Values from experiment

| formula | value [kA/m], experimental |
|---|---|
| Co (P63/mmc, film, 2 nm): Saturation magnetisation of a 2 nm Co film with 25% Au, down from 1690 kA/m for the same film without Au | 982 |